compound & method & unit cell \\
\hline
Nb0.522Mo0.453Co2.025 (Fd-3m) & experiment & a = 6.692 Å \\
Ta2H10C4Cl8O3 (P21/c, 100 K) & experiment & 15.53 Å³ per atom \\